Yb₂Ni₁₂P₇
Band gap: 0 eV

K2Mg0.5Zn2.5Se4
Band gap: 3.06 eV

BaSrZnWO₆
Band gap: 3.5 eV

SrZnSiSe₄
Band gap: 1.93 eV

ZnCN₂
Band gap: 4.32 eV

BaZnGeSe₄
Band gap: 2.46 eV